The energy gap is 3.6 eV for Gd2SeO2, 4.9 eV for LiH3(SeO3)2, 4.18 eV for LiNb0.25Ta0.75O3, 4.02 eV for calcium pyroantimonate, 3.8 eV for RbWTaO6, 2.44 eV for strontium chromate, 3.22 eV for cobalt tantalate, 1.38 eV for copper cobaltite, 3.2 eV for ceric oxide (CeO2) and 3.84 eV for Li0.031Ni0.969O.